| Material | Forbidden gap (eV) |
|---|---|
| YSe | 0 |
| Y2GdSbO7 | 2.44 |
| YN | 1.5 |
| BaY2NiO5 | 2.3 |
| Y3Al5O12 | 6.5 |
| Y2O3 | 5.6 |
| TeY | 0 |
| Al2Y | 0 |
| YNiGe3 | 0 |
| LiYF4 | 10.3 |